Experimental results

ZnH12C6N4Cl2O2 (P21/c, 150 K) by measurement -> unit cell 10.54 Å³ per atom
MnS (Fm-3m) by measurement -> unit cell a = 5.224 Å, 17.82 Å³ per atom